Reported measurements

According to lab measurements, BiAu2 (Fd-3m, roughly, by resistivity and heat capacity, on a single crystal) has a superconducting temperature of 1.7 K.
In the laboratory, YbC6 (P63/mmc) shows a superconducting temperature of 6.5 K.
In the laboratory, Y3Os8B6 (Fmmm) shows a superconducting temperature of 5.8 K.
According to lab measurements, Nb (Im-3m, by SQUID magnetometry, on a single crystal) has a superconducting temperature of 9.2 K.
According to lab measurements, Ge2Sc (Cmcm) has a superconducting temperature of 1.3 K.
In the laboratory, Ba3Ge16Ir4 (I4/mmm, by magnetisation, on a polycrystal) shows a superconducting temperature of 5.7 K.
According to lab measurements, ThPb3 (Pm-3m) has a superconducting temperature of 5.5 K.
In the laboratory, Bi2Pd (C2/m) shows a superconducting temperature of 1.7 K.
According to lab measurements, PdGa5 (I4/mcm, by magnetisation and heat capacity) has a superconducting temperature of 1.6 K.
In the laboratory, LaPt2 (Fd-3m) shows a superconducting temperature of 0.46 K.
In the laboratory, Re7B3 (P63mc, by magnetic susceptibility, on a polycrystal) shows a superconducting temperature of 3.3 K.
In the laboratory, LuIr2 (Fd-3m) shows a superconducting temperature of 2.5 K.
In the laboratory, Ti (P63/mmc) shows a superconducting temperature of 0.39 K.
In the laboratory, In2Mo6Se6 (P63/m, with about 5% of the In missing, by AC susceptibility, on single crystals and polycrystals) shows a superconducting temperature of 2.9 K.
According to lab measurements, Ta2Se (P4/nmm, by susceptibility, resistivity and heat capacity, on a polycrystal) has a superconducting temperature of 3.8 K.